RbZn4As3 possesses a gap of 0.58 eV. The valence and conduction bands of RbHgSbSe3 are separated by around 1.75 eV.